Some typical values of the band gap are 0 eV for YbNi2Ge2, 0 eV for HoNi2B2C, 3.8 eV for Sr2Ni0.6Zn0.4TeO6, 0 eV for LaNi5, 0 eV for CeNiGe2, 0 eV for CaNi2As2, 0 eV for LaNi2, 0 eV for NiSi, 2.5 eV for NiC2(SN)2 and 3.89 eV for Li0.062Ni0.938O.